Experimental results

[measured] SbPd2 (Cmc21, load 0.98 N): Vickers hardness = 2.9 GPa
[measured] Zr2SnC (P63/mmc): Vickers hardness = 3.5 GPa
[measured] NaClO3 (P213): Vickers hardness = 1.3 GPa
[measured] Ho3NbO7 (Fm-3m, 97.8% dense): Vickers hardness = 9.2 GPa
[measured] YTaO4 (C2/c): Vickers hardness = 3.7 GPa
[measured] Ni3S2 (R32, load 0.98 N): Vickers hardness = 2.5 GPa
[measured] ZrN (Fm-3m): Vickers hardness = 12 GPa
[measured] Ti2AlN (P63/mmc, polycrystal, 97% dense, load 10 N): Vickers hardness = 4.4 GPa
[measured] Ni3Sn4 (C2/m, polycrystal): Vickers hardness = 3.6 GPa
[measured] Ta1.012Mo2.988 (Im-3m, load 9.81 N, 300 K): Vickers hardness = 3.9 GPa
[measured] Mg0.9952Cr0.0048MoO4 (C2/m, along c): Vickers hardness = 2.5 GPa
[measured] Cr3C2 (Pnma, polycrystal): Vickers hardness = 24 GPa